Take the bandgap of ruthenium ditelluride (RuTe2) to be 0.25 eV. Niobium(IV) telluride (NbTe2) is a metallic conductor, and has no bandgap.